Some typical values of the band-gap energy are 3.17 eV for Cs₂UCl₆, 2.0 eV for Cs₂O, 3.59 eV for Cs2SnCl2.97Br3.03, 3.38 eV for Cs₂CdGe₃S₈, 2.44 eV for Cs₂TiAg₂S₄, 2.54 eV for CsHgGdSe₃, 2.54 eV for CsHgYSe₃, 1.65 eV for CsSnIBr₂, 2.4 eV for CsCdCeSe₃ and 2.67 eV for CsCdTbSe₃.